For TbMo6Se8, the band gap is zero. Lu0.5Tb0.5VO4 has a 3.0 eV band gap. The valence and conduction bands of PbTb2Te4 are separated by approximately 0.49 eV. Consider Tb4Ti(SeO)4, which has a band gap of about 0.33 eV. TbMn2O5 has a band gap of about 1.4 eV. Terbium metal (Tb) is metallic, so its band gap is 0 eV.